LaIrGe₃ is metallic, so its band gap is 0 eV.

Ir₂Lu is a metallic conductor, and has no band gap.

The band gap of Sr₃Ir₄Sn₁₃ is 0 eV, as it is metallic.

V₃Ir has no band gap: it is a metal.

The band gap in IrSb₂ amounts to 0.98 eV.

The accepted value for the band gap of IrSi₃As₃ is 1.2 eV.

IrTe₂ is a metal, with no band gap.

IrSe₂'s band gap is 1.0 eV.

IrSn₂ is metallic, so its band gap is 0 eV.

Ir₂Y is a metal, with no band gap.